Table 8. Band-gap energy of some solids
Material	$E_g$ (eV)
thorium nitride fluoride	3.0
calcium magnesium nitride (CaMg₂N₂)	3.2